PbS is a narrow-gap material with a band gap of 0.41 eV. The valence and conduction bands of LiGaS₂ are separated by around 4.15 eV. BaS is a wide-gap material with a band gap of 3.8 eV. KSnAsS₅ is known to have a band gap of around 2.11 eV. The valence and conduction bands of CdHgC₄(SN)₄ are separated by around 3.27 eV. Take the band gap of Cu3NbS3.4Se0.6 to be 2.44 eV.